Table 5. Band gap of some solids
Material	E_g (eV)
Ca₂NiOsO₆	0.33
tricalcium divanadate (Ca₃V₂O₈)	3.55
strontium magnesium tungstate	3.6
CsHgNCl₂O₃	3.1
Li₂Co(WO₄)₂	2.96
BYNO (Ba₂YNbO₆)	3.8
samaria	5.0
CaFeOS	1.43
hexavanadium tridecaoxide	0.12
Cd₂Re₂O₇	0